Mo3Ru
Forbidden gap: 0 eV

YMo6S8
Forbidden gap: 0 eV

CdMoTeO6
Forbidden gap: 3.59 eV

NaEr(MoO4)2
Forbidden gap: 3.69 eV

C20H6F12N2S2
Forbidden gap: 2.91 eV

V3N
Forbidden gap: 0 eV

Ca2BN2Cl
Forbidden gap: 3.99 eV

C14H14N2O2
Forbidden gap: 2.5 eV

Ti3N4
Forbidden gap: 0.93 eV

SrSiN2
Forbidden gap: 4.2 eV